NbSi2 (P6422) was studied experimentally, and its elastic constant C66 equals 152.2 GPa. As measured, Ba2CuGe2O7 (P-421m, 1.4 K) is found to have an elastic constant C66 of 33.56 GPa. As measured, Fe2SiO4 (Pnma) is found to have an elastic constant C66 of 32.4 GPa. SiO2 (P42/mnm) was studied experimentally, and its elastic constant C66 equals 321 GPa. Mn2SiO4 (Pnma) was studied experimentally, and its elastic constant C66 equals 45.3 GPa. As measured, InN (P63mc, film) is found to have an elastic constant C66 of 58 GPa. ZrSiO4 (I41/amd, zircon, 293 K) was studied experimentally, and its elastic constant C66 equals 48.92 GPa. HoVO4 (I41/amd) was studied experimentally, and its elastic constant C66 equals 16.1 GPa. CsCSN (Pnma) was studied experimentally, and its elastic constant C66 equals 3.04 GPa.